Reported measurements

Task: give the experimental result for ZrFeSi (Pnma, powder).
Answer: unit cell b = 3.941 Å